Experimental results

[experimental] C6H6O4N2S (P21/c, 273 K): unit cell = 10.9 Å³ per atom
[experimental] GdCuAl3 (I4mm): unit cell = a = 4.14 Å, c = 10.62 Å
[experimental] CdSiAs2 (I-42d): unit cell = a = 5.88 Å, c = 10.88 Å
[experimental] TlGaTe2 (I4/mcm): unit cell = c = 6.87 Å
[experimental] Ce2C(NO)2 (P-3m1, powder): unit cell = a = 3.95 Å, c = 8.36 Å
[experimental] CsY10C4I18 (P-1): unit cell = 33.9 Å³ per atom
[experimental] LiCoFeF6 (P42/mnm): unit cell = c = 9.16 Å
[experimental] HgH8C8N4Br2 (Pnma): unit cell = a = 11.56 Å, b = 8.31 Å, c = 12.99 Å
[experimental] PrCoPO (P4/nmm, powder): unit cell = a = 3.92 Å, c = 8.22 Å
[experimental] TlF (Pma2): unit cell = a = 5.18 Å, b = 5.19 Å, c = 6.1 Å, 20.5 Å³ per atom
[experimental] Ba0.8Sr0.2TiO3 (P4mm, 295 K): unit cell = a = 3.98 Å, c = 4 Å
[experimental] KRu4O8 (I4/m, powder): unit cell = a = 9.86 Å, c = 3.14 Å
[experimental] CeMnGeH (P4/nmm): unit cell = a = 4.14 Å, c = 7.94 Å
[experimental] ZnH20S2N2O14 (P21/c): unit cell = 9.6 Å³ per atom
[experimental] CaCu3Fe4O12 (Im-3): unit cell = a = 7.3 Å
[experimental] Fe7As6O24 (P-1, 293 K): unit cell = 12.1 Å³ per atom